Some typical values of the band gap are 3.6 eV for Sr2MgWO6, 3.9 eV for Ca2CdTeO6, 4.32 eV for K2Pb3C3O9F2, 3.8 eV for YInO3, 4.3 eV for Te2P2O9 and 3.15 eV for Sr0.93La0.07TiO3.